With a band gap of approximately 7.52 eV, BaAlBO3F2 is an insulator. What is the band gap of TaB? It has none, as it is a metal. The band gap of Pd5B2 is 0 eV, as it is metallic. The band gap of CoB is 0 eV, as it is metallic. Another example is KSr4B3O9, with a band gap of around 3.91 eV. B4Ir4Tm is a metal (E_g = 0 eV). For B6Si, E_g = 0.5 eV. Ni2B is a metal (E_g = 0 eV). MgB2 has a band gap of 0 eV. It is a metal. For B4NdRh4, the band gap is zero.